Table 3. Energy gap of some solids
Material	Eg (eV)
CsYbZnS₃	2.61
CsHfCuS₃	1.7
Cs₂Te	3.3
CsI	6.2